Laboratory data

When SrTiP2O8 (C2/c, 293 K) is measured, the unit cell is 12.90 Å³ per atom.
Researchers measured Cs2SnI6 (Fm-3m, powder) and found that its unit cell is a = 11.653 Å.
When CsLi2Gd4B5O15 (P2/c, 295 K) is measured, the unit cell is 12.35 Å³ per atom.
When Sb2Cl3F11 (P21/c, 130 K) is measured, the unit cell is 17.86 Å³ per atom.
Researchers measured ZrHg3(SeCl3)2 (P21/c) and found that its unit cell is a = 6.633 Å, c = 13.113 Å.
Researchers measured ZnH4Br2O2 (Immm) and found that its unit cell is a = 7.961 Å, b = 10.367 Å, c = 10.435 Å, 15.95 Å³ per atom.
Researchers measured TiClO (Pmmn, powder, 295 K) and found that its unit cell is c = 8.034 Å.
Researchers measured TeO2 (P43212, powder) and found that its unit cell is a = 4.811 Å, c = 7.613 Å.
Researchers measured PH6CNO3 (Pbca, 85 K) and found that its unit cell is a = 8.977 Å, b = 9.186 Å, c = 10.003 Å, 8.59 Å³ per atom.
Researchers measured Cu9.542Pd0.442Sn3.016 (P63/m) and found that its unit cell is a = 7.351 Å, c = 7.902 Å.
Researchers measured Al2AgCl5O (Pbca) and found that its unit cell is a = 11.24 Å, b = 12.278 Å, c = 12.955 Å, 24.83 Å³ per atom.
Researchers measured Ni3P (I-4, powder) and found that its unit cell is a = 8.955 Å, c = 4.387 Å.